Mg(ScSe2)2's band gap is around 2.3 eV. MgTa2O6's band gap is about 4.28 eV.